| Crystal | E_g (eV) |
|---|---|
| PbSnF4 | 3.5 |
| ZnF2 | 7.0 |
| Pb2Ti4O9F2 | 3.0 |
| Nb3O7F | 3.39 |
| Bi7O5F11 | 4.05 |
| EuFBiS2 | 0 |
| Sr2TiO3F2 | 3.36 |
| BaFMgBi | 0.9 |
| PbClF | 5.2 |
| SnI2(O3F)2 | 4.08 |